{"formula": "InCuS2 (I-42d): Approximate fraction of Cu replaced by Ag in CuInS2 at which the linear thermal expansion along c changes sign: positive on the Cu-rich side, negative on the Ag-rich side, while the in-plane expansion stays positive (dilatometry, compositions in steps of 0.2)", "source": "lab-measured", "value [Ag fraction x]": 0.5}